Table 6. Forbidden gap of some solids
Material	Eg (eV)
RbPb2Cl2Br3	3.62
CsCuBr3	1.8
NbC0.5	0
BC2N	2.0